The band gap of LaAl₂Ge₂ is 0 eV, as it is metallic. Ag₂ZnGeS₄ is characterized by a band gap of about 2.5 eV. Cd₁₂Ge₁₇B₈O₅₈ is a wide-gap material with a band gap of 4.27 eV. Ag₂GeS₃ has a 1.98 eV band gap. For Mn0.55Zn0.45GeN2, E_g = 2.6 eV. Cr₃Ge is a metallic conductor, and has no band gap. The accepted value for the band gap of Bi₁₂GeO₂₀ is approximately 3.25 eV. Si0.068Ge0.916Sn0.016 is characterized by a band gap of 0.71 eV. What is the band gap of La₅Ge₃? It has none, as it is a metal. LaGe₂ has no band gap: it is a metal.